How wide is the energy gap in sodium β-alumina (NaAl₁₁O₁₇)? It's around 6.0 eV. The energy gap in SiHO0.14 amounts to around 2.47 eV. Take the energy gap of copper(II) orthovanadate to be 2.0 eV. BaV₂SeO₈ is a semiconductor whose energy gap is 2.13 eV.